Pb₂GeSe₄ has a band gap of 1.42 eV.

La₂PbSe₄ has a 1.26 eV band gap.

PbGa₄S₇ is a wide-gap material. Its band gap is about 3.08 eV.

Consider Cs₄PbI₆, which has a band gap of around 3.38 eV.